- KFe2As2 (I4/mmm, at room temperature, by x-ray diffraction under pressure, on a powder): pressure derivative of the bulk modulus (experimental) 6.1